Band gap
- BaBiTe3: 0.26 eV
- Ba0.75Sr1.25ZnWO6: 3.58 eV
- Ba2As2S4.8Se0.2: 1.92 eV
- Ba2CoWO6: 2.46 eV
- Ba3Ge2O4Te3: 2.08 eV
- BaFMgBi: 0.9 eV